Bandgap
- LiGaO2: 5.6 eV
- LiNb0.25Ta0.75O3: 4.18 eV
- Li2HgGeSe4: 2.27 eV
- LiB3O5: 7.78 eV
- Li2TiTeO6: 3.67 eV
- LiBi4Nb3O14: 3.0 eV
- Li5GaSe4: 3.2 eV
- Li3N: 2.2 eV
- LiAlB14: 1.82 eV
- Li0.02Mg0.99Zr0.99N2: 2.0 eV